The bandgap is 8.29 eV for RbCl, 4.0 eV for RbIO3, 0 eV for RbNi2Se2, 2.16 eV for Rb2Sn2S8, 1.83 eV for Rb2Ag2GeSe4 and 4.54 eV for RbNdTa2O7.